Values from experiment

## TlCl (Pm-3m, give or take 0.002, at a low temperature, by magnetoabsorption, on a strain-reduced film)
Experimental results
exciton binding: 0.011 eV

## TiO2 (P42/mnm, by wavelength-modulated optical absorption, on a single crystal)
Experimental results
exciton binding: 0.004 eV

## GaAs (F-43m, at 2 K, from the Rydberg series in transmission, on a high-purity wafer)
Experimental results
exciton binding: 0.0042 eV

## CuI (F-43m, roughly)
Experimental results
exciton binding: 0.058 eV